Tl₂Sn₂S₅ possesses a band gap of 1.17 eV. For USn₃, the band gap is zero. $E_g$(BiSnSbO₆) = 2.83 eV. The accepted value for the band gap of AgAlSnSe₄ is around 1.85 eV.